It takes 0.32 eV to lift an electron across the band gap of PbBi2Se4. How wide is the band gap in BiMn2O5? It's about 1.2 eV. Consider Eu(MgBi)2, which has a band gap of approximately 0.3 eV. What is the band gap of Ti3Bi? It has none, as it is a metal. Another example is Cs2KBiCl6, with a band gap of 3.35 eV. What is the band gap of Bi12SnO20? It is 2.86 eV.